The valence and conduction bands of GST-225 are separated by 0.5 eV. The gap is 2.2 eV in zinc germanium phosphide (ZnGeP2), against 1.86 eV in Cu1.96Zn0.99Ge0.28Si0.74Se4. Ge38Sb8I8 has a gap of 1.16 eV.